PbSbO2I is a semiconductor with a gap of 2.48 eV. K3Li2Nb5O15 is a wide-gap material with a gap of 3.2 eV. K2Fe4O7 exhibits a gap of 1.44 eV. Pb2Se2O7's gap is 3.49 eV. For KAl0.33Te1.67O6, the gap is around 2.05 eV. Consider Ag2Mo3Te3O16, which has a gap of 2.85 eV.